Pt3Te4 is a metallic conductor, and has no band gap. The conduction band of Cs2Cd3Te4 lies 2.45 eV above its valence band. How wide is the band gap in Pb0.8Sn0.2Te? It's approximately 0.2 eV. RbCuTeS3 has a 1.95 eV band gap.